| Material | $E_g$ (eV) |
|---|---|
| silver orthothioantimonite | 1.8 |
| copper cadmium germanium sulfide | 2.05 |
| Rb₂InP₂S₇ | 3.23 |
| CuBiSCl₂ | 1.44 |